Some typical values of the gap are 3.54 eV for Rb3Ti3P5O20 and 3.6 eV for KTiNbO5.